Li2CO3 is an insulator with a forbidden gap of 7.5 eV. KC6 is a metal (E_g = 0 eV). PuB2C is a metal (E_g = 0 eV). Na2H3C3N3O4 is an insulator with a forbidden gap of 5.06 eV. For LuC2, the forbidden gap is zero. C14H10 possesses a forbidden gap of 3.9 eV.